What is the band gap of La7Pd3? It has none, as it is a metal. Palladium diphosphide (PdP2) exhibits a band gap of around 0.65 eV. CePd5Al2 is a metal (Eg = 0 eV). Pd3Bi2Se2 is a metal (Eg = 0 eV).